Experiment gives Co3SnInS2 (R-3m, powder, shandite-type, hexagonal setting) a unit cell of a = 5.31 Å, c = 13.48 Å.
Experiments find that V3Sn (Pm-3n) has a unit cell of a = 4.98 Å, 15.4 Å³ per atom.
Experiments find that HoPt2 (Fd-3m) has a unit cell of a = 7.59 Å, 18.2 Å³ per atom.
Experiments find that Zn0.92Sr0.08O (P63mc, wurtzite) has a unit cell of a = 3.25 Å, c = 5.21 Å.
Experiments find that Cu3AsS4 (I-42m, powder) has a unit cell of a = 5.29 Å, c = 10.46 Å.
Experiment gives C14H18CoN2O5 (P1, 205 K) a unit cell of 11.4 Å³ per atom.
Experiment gives KMg0.9Li0.1F2.9 (Pm-3m, doped, cubic perovskite) a unit cell of a = 3.99 Å.
Experiments find that Ag0.761Pd0.239 (Fm-3m, 147 nm) has a unit cell of a = 4.04 Å.
Experiments find that Mg2CCl2H14O10 (Cc, monoclinic MgCO3.MgCl2.7H2O, 150 K) has a unit cell of a = 13.37 Å, b = 11.26 Å, c = 9.27 Å.
Experiment gives BeH2O2 (P212121) a unit cell of a = 4.53 Å, b = 4.63 Å, c = 7.04 Å, 7.4 Å³ per atom.
Experiment gives Mg2NbN3 (Fm-3m) a unit cell of a = 4.39 Å.
Experiments find that BaZr0.9In0.1O2.95 (Pm-3m) has a unit cell of a = 4.2 Å.
Experiments find that C3H4O (P-1, 173 K) has a unit cell of 8.9 Å³ per atom.
Experiment gives MgCr2O4 (Fd-3m, powder, cubic normal spinel, 300 K) a unit cell of a = 8.34 Å.
Experiments find that EuC10 (Im-3) has a unit cell of a = 10.97 Å, 10.0 Å³ per atom.
Experiment gives Mn3Cd2O8 (C2/m, powder) a unit cell of a = 10.8 Å, b = 5.8 Å, c = 4.93 Å.
Experiment gives Cs3AsO4 (Pnma) a unit cell of a = 12.54 Å, b = 9.03 Å, c = 6.58 Å, 23.3 Å³ per atom.
Experiments find that La2ZnIrO6 (P21/c, powder, monoclinic double perovskite, P21/n setting, 300 K) has a unit cell of a = 5.59 Å, b = 5.69 Å, c = 7.93 Å.
Experiment gives Cu2MnGeSe4 (Pmn21) a unit cell of b = 6.86 Å.
Experiments find that Li2SnS3 (C2/c) has a unit cell of a = 6.4 Å, b = 11.09 Å, c = 12.42 Å.
Experiments find that CdSiP2 (I-42d) has a unit cell of a = 5.68 Å, c = 10.44 Å.
Experiments find that Ba4NbRu3O12 (R-3m, powder, 12L hexagonal perovskite, hexagonal setting, 300 K) has a unit cell of a = 5.76 Å, c = 28.59 Å.
Experiments find that K3CoC6N6 (P21/c) has a unit cell of 18.5 Å³ per atom.
Experiments find that CePdBi (F-43m, powder) has a unit cell of a = 6.82 Å.